TaNO (P21/c, powder) | lab-measured | highest zone-centre phonon 835 cm⁻¹
CuTe2Br (P21/c, powder) | lab-measured | highest zone-centre phonon 176 cm⁻¹
GaS (R-3m, film, 3R rhombohedral R-3m) | lab-measured | highest zone-centre phonon 362 cm⁻¹
HgSe (F-43m, 90 K) | lab-measured | highest zone-centre phonon 133 cm⁻¹
KAlH4 (Pnma) | lab-measured | highest zone-centre phonon 1779 cm⁻¹
ZnSe (F-43m, 300 K) | lab-measured | highest zone-centre phonon 205.4 cm⁻¹
PbWO4 (P21/c) | lab-measured | highest zone-centre phonon 870 cm⁻¹
FeNbO4 (P2/c, powder, monoclinic, ordered wolframite type) | lab-measured | highest zone-centre phonon 818 cm⁻¹
MnO (R-3m, 5 K) | lab-measured | highest zone-centre phonon 292 cm⁻¹
RbSeCN (Pnma, powder) | lab-measured | highest zone-centre phonon 2064 cm⁻¹
CoPS3 (C2/m, 295 K) | lab-measured | highest zone-centre phonon 583.9 cm⁻¹
EuIn2P2 (P63/mmc, hexagonal Zintl phase, 290 K) | lab-measured | highest zone-centre phonon 280.4 cm⁻¹
Cu2AsHO5 (P21/c, powder) | lab-measured | highest zone-centre phonon 3430 cm⁻¹
Cd(GaS2)2 (I-4) | lab-measured | highest zone-centre phonon 363 cm⁻¹
Y2Mn2O7 (Fd-3m, powder) | lab-measured | highest zone-centre phonon 591 cm⁻¹
GaAs0.66Sb0.34 (F-43m) | lab-measured | highest zone-centre phonon 254 cm⁻¹
LiBr0.79Cl0.21 (Fm-3m, film, 295 K) | lab-measured | highest zone-centre phonon 174 cm⁻¹
Zn(SbO2)2 (P42/mbc) | lab-measured | highest zone-centre phonon 676 cm⁻¹
Sn3PO4F3 (R3, powder) | lab-measured | highest zone-centre phonon 1058 cm⁻¹
Hg0.821Cd0.179Se (F-43m) | lab-measured | highest zone-centre phonon 180.1 cm⁻¹
Rb2KIn0.98Ce0.02F6 (Fm-3m, 295 K) | lab-measured | highest zone-centre phonon 509 cm⁻¹
S (Fddd) | lab-measured | highest zone-centre phonon 476.8 cm⁻¹
Li2MnO3 (C2/m, powder, monoclinic layered) | lab-measured | highest zone-centre phonon 615 cm⁻¹
YAsO4 (I41/amd, powder) | lab-measured | highest zone-centre phonon 888 cm⁻¹
ScVO4 (I41/a, powder) | lab-measured | highest zone-centre phonon 826.1 cm⁻¹
LiAg3(IrO3)2 (C2/m, powder) | lab-measured | highest zone-centre phonon 701.3 cm⁻¹
Co3O4 (Fd-3m, powder, cubic spinel) | lab-measured | highest zone-centre phonon 686 cm⁻¹
V2O5 (Pmmn, powder, layered V2O5 (PDF 41-1426)) | lab-measured | highest zone-centre phonon 996 cm⁻¹
HfS2 (P-3m1, 1T, 300 K) | lab-measured | highest zone-centre phonon 340.2 cm⁻¹
Nd2CuO4 (I4/mmm, tetragonal T' structure) | lab-measured | highest zone-centre phonon 511 cm⁻¹
Ti3AlC2 (P63/mmc) | lab-measured | highest zone-centre phonon 658 cm⁻¹
K4ZnP2 (R-3m, powder) | lab-measured | highest zone-centre phonon 415 cm⁻¹